For SrSn4, the band gap is zero.

E_g(Cu2BaSnSeS3) = 1.8 eV.

Sn2SbS2I3 exhibits a band gap of 1.5 eV.

For BaZr0.5Sn0.5O3, the band gap is 4.2 eV.

For SnWO4 (α), E_g = 1.7 eV.

HfNi2Sn has a band gap of 0 eV. It is a metal.

Sn2S3 and Cs2Sn2Br3I3 have band gaps of 1.1 and 1.56 eV, respectively.

NbSn2 is a metallic conductor, and has no band gap.

Y2Rh3Sn5 is a metal, with no band gap.